USi3 is a metal, with no band gap. For UIr2, the band gap is zero.